Table 5. Forbidden gap of some solids
Material	E_g (eV)
KSbP₂S₆	2.9
K₁₀Zn₄Ge₄S₁₇	3.34